Measurements on CdCl2 (R-3m, near-normal-incidence reflectance) yield a band gap of 6.4 eV. Measurements on ZnSnP2 (I-42d, band-to-band photoluminescence, 295 K) yield a band gap of 1.69 eV. Measurements on BiOI (P4/nmm, film, diffuse reflectance) yield a band gap of 2.0 eV. By experiment, one obtains for ZnO (P63mc, nanostructure, diffuse reflectance) a band gap of 3.31 eV. Measurements on GeS0.25Se0.75 (Pnma, diffuse reflectance) yield a band gap of 1.27 eV. By experiment, one obtains for Sr2ZnGe2S6O (P-421m, powder, diffuse reflectance, 295 K) a band gap of 3.3 eV. Measurements on CuInSe2 (I-42d, film, chalcopyrite, external quantum efficiency) yield a band gap of 1.03 eV. By experiment, one obtains for BaGa2SiSe6 (R3) a band gap of 2.88 eV. By experiment, one obtains for Sr2CaMoO6 (P21/c, powder, diffuse reflectance) a band gap of 2.7 eV. Measurements on Sb1.9Cu0.1S3 (Pnma, film, optical transmittance) yield a band gap of 1.72 eV. Measurements on NiO (R-3m, film, optical measurement) yield a band gap of 3.67 eV. By experiment, one obtains for SrO (Fm-3m, powder, rocksalt, O K-edge XES and XAS) a band gap of 6.1 eV. Measurements on LiLaMgWO6 (C2/m, powder, UV-vis diffuse reflectance) yield a band gap of 3.7 eV. By experiment, one obtains for In2S3 (I41/amd, powder, optical characterisation) a band gap of 2.12 eV. By experiment, one obtains for CuBiSCl2 (Cmcm, powder, orthorhombic Cmcm, UV-vis-NIR diffuse reflectance) a band gap of 1.25 eV. Measurements on Mg2Si (Fm-3m, film, Optical spectroscopy) yield a band gap of 0.75 eV. Measurements on SrNdCuS3 (Pnma, powder, diffuse reflectance) yield a band gap of 1.94 eV. Measurements on Zn0.98Mn0.02S (F-43m, nanostructure, UV-visible absorption) yield a band gap of 3.51 eV. By experiment, one obtains for La3Ga5.5Nb0.5O14 (P321, powder, Ca3Ga2Ge4O14 type, trigonal (also called orthorhombic in the paper), UV-vis absorption, 300 K) a band gap of 3.95 eV. By experiment, one obtains for NiI2 (R-3m, photoconductivity, 100 K) a band gap of 1.8 eV. By experiment, one obtains for CuI (F-43m, film, gamma (zincblende), UV-VIS-NIR absorption) a band gap of 3.1 eV. By experiment, one obtains for Cu8SiS6 (Pmn21, film, phase matching PDF 00-039-1198, photoluminescence) a band gap of 1.84 eV. Measurements on Cs4HgSe4HO0.5 (P21/c, diffuse reflectance) yield a band gap of 1.7 eV. Measurements on Ag6PS5Cl (F-43m, powder, UV-vis-NIR diffuse reflectance) yield a band gap of 2.01 eV. Measurements on In0.8Ga0.2As (F-43m, zinc blende, photoluminescence, 300 K) yield a band gap of 0.51 eV. Measurements on InCuS2 (I-42d, film, photoreflectance, 20 K) yield a band gap of 1.53 eV. By experiment, one obtains for GaAs0.988Bi0.012 (F-43m, contactless electroreflectance, 300 K) a band gap of 1.34 eV. Measurements on InBr (Cmcm, wavelength-modulated absorption, 2 K) yield a band gap of 2.13 eV. By experiment, one obtains for Sn3O4 (P21/c, nanostructure, diffuse reflectance) a band gap of 2.61 eV. By experiment, one obtains for BiTeCl (P63mc, an absorption edge that doping may raise slightly, at 5 K, by infrared transmission, on thin flakes) a band gap of 0.77 eV. Measurements on Ag3AuTe2 (I4132, powder, cubic petzite, UV-Vis-NIR diffuse reflectance, 300 K) yield a band gap of 0.58 eV. By experiment, one obtains for GaAs0.93P0.07 (F-43m, photoluminescence, 300 K) a band gap of 1.5 eV.